Measured properties

## AlTlF4 (I4/mcm, powder): Temperature of the first-order octahedral-tilt transition in TlAlF4 between I4/mcm (tilt a0a0c-, stable below it) and untilted P4/mmm (stable above it); a transition temperature, not an enthalpy
Experimental results
value: 514 K